RuSe₂ is a semiconductor whose gap is around 0.9 eV. Cs₄GeP₄Se₁₂ has a 2.0 eV gap. GaSe0.32Te0.68 exhibits a gap of 1.77 eV. It takes approximately 3.9 eV to lift an electron across the gap of CuSeO₃.